Take the forbidden gap of lutetium aluminium garnet (Lu3Al5O12) to be about 7.0 eV. LuIn3 is metallic, so its forbidden gap is 0 eV. For Cu2Lu, the forbidden gap is zero. For Lu(FeGe)2, the forbidden gap is zero. AgLu has no forbidden gap: it is a metal. Another example is LuFeO3, with a forbidden gap of 2.06 eV. The accepted value for the forbidden gap of Lu0.5Yb0.5VO4 is 3.66 eV. Lu2CoGa8 is a metal (E_g = 0 eV). Lutetium dodecaboride (LuB12) is a metal, with no forbidden gap. Lu2O2Bi is a metal, with no forbidden gap.